Forbidden gap
- InPt3: 0 eV
- UPt5: 0 eV
- Pt3Th7: 0 eV
- yttrium platinum antimonide: 0.16 eV